Some typical values of the band gap are 1.9 eV for Ga0.51In0.49P and 1.8 eV for InSb2S4Cl.